Sn₂SbS₂I₃ is characterized by a band gap of about 1.5 eV.

Gallium iodate (Ga(IO₃)₃) is characterized by a band gap of 3.94 eV.

For Cd₂P₃I, $E_g$ = 1.74 eV.

Cobaltous iodate's band gap is approximately 3.7 eV.

Take the band gap of BaBrI to be 5.58 eV.

BiBr0.5I0.5 is characterized by a band gap of 0.1 eV.

The accepted value for the band gap of thallium monoiodide (TlI) is 2.8 eV.

Pb3.0SBr2.6I1.5 is a semiconductor with a band gap of 2.33 eV.

The band gap of Cs2SnI5.28Cl0.72 is approximately 1.38 eV.

Dipotassium hexaiodoplatinate is a semiconductor with a band gap of 1.36 eV.